formula, source, unit cell
"La2CoIr0.5Ti0.5O6 (P21/c, 295 K)", lab-measured, "a = 5.571 Å, b = 5.603 Å"
"NpH5CNF5 (C2/c, 193 K)", lab-measured, 9.48 Å³ per atom